RuSi0.5Ge0.5
Energy gap: 0.2 eV

ruthenium diboride
Energy gap: 0 eV

LuRu2
Energy gap: 0 eV

praseodymium ruthenate
Energy gap: 0.25 eV

Pb2Ru2O6.5
Energy gap: 0 eV

ruthenium metal (Ru)
Energy gap: 0 eV